Band gap
- CsCa2Nb3O10: 3.65 eV
- neodymium indate: 4.13 eV
- NdPt3Si: 0 eV
- neodymium monoselenide (NdSe): 0 eV